GePt is metallic, so its band gap is 0 eV.

CdGeP2 is a semiconductor with a band gap of 1.8 eV.

YCr6Ge6 is a metal, with no band gap.

Cu1.95Zn1.00Ge0.37Si0.64Se4 possesses a band gap of 1.78 eV.

The conduction band of SrGe2O3S2 lies 3.73 eV above its valence band.

BaZnGeSe4 (E_g = 2.46 eV) is a semiconductor.

It takes around 1.93 eV to lift an electron across the band gap of Na2MnGe2Se6.

For Tl2Ge2Se5, E_g = 2.0 eV.

The band gap of Pb2Ge(SeO3)4 is 4.1 eV.

E_g(GeSe) = 1.16 eV.